| Material | $E_g$ (eV) |
|---|---|
| FeSb2Te | 0.27 |
| TlFeTe2 | 0.42 |
| TaFe2 | 0 |
| Y3Fe5O12 | 2.8 |
| Fe(IO3)3 | 2.1 |
| FeTe2 | 0.92 |